The band gap of Rb1.54Cu0.77Ti7.23O16 (2.35 eV) is narrower than that of RbCl (8.29 eV).